CdMo6S8 is metallic, so its band gap is 0 eV. SnS0.3Se0.7 is a semiconductor. Its band gap is about 0.91 eV. K2BaSnS4 (Eg = 3.09 eV) is a wide-gap material. For Li2CdSnS4, Eg = 3.26 eV. For Zn3(PS4)2, the band gap is 3.3 eV. Pb3P2S8 has a 2.4 eV band gap.